Pb₂Pd is metallic, so its bandgap is 0 eV. La₇Pd₃ is metallic, so its bandgap is 0 eV. PdMn is a metal, with no bandgap. What is the bandgap of Pd₄Se? It has none, as it is a metal. BiPd is a metal (Eg = 0 eV). What is the bandgap of Pd₃P? It has none, as it is a metal. The bandgap in GdPdBi amounts to around 0.08 eV. UPdSb is a metal (Eg = 0 eV). TmSbPd has a bandgap of 0.09 eV. The bandgap of SrPdGe₃ is 0 eV, as it is metallic.